Measured properties

[lab-measured] Mg0.5Co0.5FeBO4 (Pnma, orthorhombic warwickite, 296 K): unit cell = c = 3.12 Å
[lab-measured] K2TiSi3O9 (R3): unit cell = a = 10.01 Å, c = 14.84 Å, 14.3 Å³ per atom